The band gap is 0.26 eV for La2CoIrO6 and 1.8 eV for NaRhO2.